CuGaS1.5Se0.5 is a semiconductor whose bandgap is 2.29 eV. Ga0.997B0.003Se has a bandgap of 1.96 eV. Cu2Ga4Te7 exhibits a bandgap of around 1.04 eV. The bandgap is 3.17 eV in CuAl0.75Ga0.25O2, against 2.22 eV in BGGSe. AGSe (AgGaSe2) has a 1.8 eV bandgap.